Reported measurements

When Tl3B3S10 (P-1) is measured, the unit cell is 21.79 Å³ per atom.
Researchers measured Ba3Cu4SbS6O (Pnma, 293 K) and found that its unit cell is a = 9.061 Å, b = 10.85 Å, c = 13.94 Å, 22.84 Å³ per atom.